Gap
- Bi(SbTe2)3: 0.17 eV
- Ba2ZnTeO6: 3.52 eV
- Nb3Te: 0 eV
- Sr2Ni0.6Zn0.4TeO6: 3.8 eV
- Pb0.93Sn0.07Te: 0.16 eV
- Zn3Ga2Te6: 1.53 eV
- Bi1.5Sb0.5Te1.7Se1.3: 0.24 eV
- zirconium tritelluride: 0 eV
- Cd0.9766Zn0.0234Te: 1.51 eV
- indium(II) telluride: 0.22 eV